Rh (Fm-3m): Critical Rh concentration of the fcc Rh-Ni solid solution, at which the ferromagnetic moment falls to zero: the alloy is ferromagnetic only with less Rh than this (more than 63% of the Rh replaced by Ni) by measurement -> value 37 at.% Rh